Li has a bandgap of 0 eV. It is a metal. How wide is the bandgap in LiVO3? It's approximately 3.1 eV.